The accepted value for the forbidden gap of Zn2In2S5 is 2.62 eV.

The conduction band of KCuLa2S6 lies approximately 2.4 eV above its valence band.

The accepted value for the forbidden gap of Hg3Bi2S2Cl8 is 3.26 eV.

How wide is the forbidden gap in Cu3NbS3.4Se0.6? It's 2.44 eV.